With a band gap of around 1.5 eV, thallium pentasulfide (Tl2S5) is a semiconductor.

How wide is the band gap in Cs2TiAg2S4? It's about 2.44 eV.

Co3In2S2 has a band gap of 0 eV. It is a metal.

LaBS3's band gap is around 3.18 eV.

Ga4SnS7 ($E_g$ = 3.1 eV) is a wide-gap material.

Cadmium thiogallate (CdGa2S4) exhibits a band gap of approximately 3.44 eV.

Consider ThSO, which has a band gap of 2.22 eV.

Rb2TiCu2S4 is a semiconductor. Its band gap is 2.19 eV.

Ba3Zr2S7 is a semiconductor with a band gap of 1.28 eV.

For Pb2As2S5, $E_g$ = 1.64 eV.